Ba3SiO exhibits a bandgap of 0.62 eV.

PbVO2(SeO3)F is a semiconductor with a bandgap of approximately 2.69 eV.

The accepted value for the bandgap of Sb4Cl2O5 is around 3.4 eV.

It takes 3.75 eV to lift an electron across the bandgap of Sr3V2O8.

What is the bandgap of LaNiPO? It has none, as it is a metal.

The bandgap in Mg2SiO4 amounts to approximately 8.7 eV.

For CsIO2F2, the bandgap is 4.5 eV.

Going from NaNO2 to SrHfO3, the bandgap rises from 3.14 eV to 6.1 eV.

Ca5(PO4)2(SiO4)'s bandgap is about 5.16 eV.